Eu₂MnGe₂S₆O and CsAl0.33W1.67O6 have energy gaps of 2.34 and 3.5 eV, respectively.